| Material | Band-gap energy (eV) |
|---|---|
| KCuCe₂S₆ | 1.8 |
| CuPS₃ | 2.2 |
| Cu0.8Ag0.2In5S8 | 1.34 |
| InCuSeS | 1.2 |
| CuTh₂ | 0 |
| K₃Cu₃Th₂S₇ | 2.49 |
| Sr₂ScO₃CuSe | 2.95 |
| CuAlGaO₄ | 1.87 |
| CsHfCuS₃ | 1.7 |
| BiCu | 0 |